Experiment gives CaTi0.5Si1.5O5 (C2/c, monoclinic titanite A2/a, 300 K) a bulk modulus of 152 GPa.